Table 8. Forbidden gap of some solids
Material	Eg (eV)
Ag2S (monoclinic)	1.0
Cs2Hg3S4	2.81
ZnPS3	3.4
Ba2ThS6	2.46